Bi₃Sr has a bandgap of 0 eV. It is a metal.

The bandgap of Sr₃BiN is 0.89 eV.

With a bandgap of approximately 3.6 eV, SrTi(PO₄)₂ is a wide-gap material.

Sr₃B₆Rh₈ has no bandgap: it is a metal.

SrRu₄Sb₁₂ is a metal, with no bandgap.

SrFe₄Sb₁₂ is metallic, so its bandgap is 0 eV.